The conduction band of gallium iodate (Ga(IO3)3) lies around 3.94 eV above its valence band.

For potassium hexaiodotellurate(IV), $E_g$ = 1.38 eV.